Table 1. Band gap of some solids
Material	$E_g$ (eV)
BaSe	3.7
CuSbSe2	1.1
Li2In2SiSe6	2.54
Pb4SeBr6	1.6
Na2ZnGe2Se6	2.36
UAsSe	0
La2Mn2Se2O3	1.38
SnS0.1Se0.9	0.86
SnMo6Se8	0
SrSe	3.81